{"formula": "ZnO (P63mc): Approximate dissociation energy needed to release a trapped Na atom in ZnO (the main trap is taken to be the zinc vacancy, giving Na on a Zn site), for dilute Na diffusing from an implanted dose of 1e15 per cm2", "source": "experimental", "value [eV]": 2.4}
{"formula": "AlN (P63mc, 4.2 K): In-plane deformation potential C2 of the lowest (A) exciton of wurtzite AlN, per unit of basal-plane strain (exx + eyy, x along [11-20]) at fixed strain along c, so without Poisson relaxation. A positive value means the exciton energy falls under tensile strain (115 meV per 1%). Obtained from measured slopes under uniaxial stress along a and along c, with published Brillouin elastic constants; error about 10%", "source": "experimental", "value [eV]": 11.5}